Gadolinium gallium garnet (Gd3Ga5O12) is an insulator whose bandgap is around 5.7 eV.

Gadolinium orthoaluminate (GdAlO3) has a wider bandgap (7.08 eV) than BaGdCuSe3 (1.96 eV).

Gd2MoO6 is characterized by a bandgap of 3.28 eV.

The accepted value for the bandgap of gadolinium sulfofluoride is 2.53 eV.

The valence and conduction bands of Gd2SnSe5 are separated by 1.7 eV.

The bandgap in Y2GdSbO7 amounts to approximately 2.44 eV.

Ba2GdSbO6 is a wide-gap material. Its bandgap is 4.46 eV.

Gadolinium sesquioxide (Gd2O3) has a 5.3 eV bandgap.

Consider Gd2TiZnO6, which has a bandgap of 3.8 eV.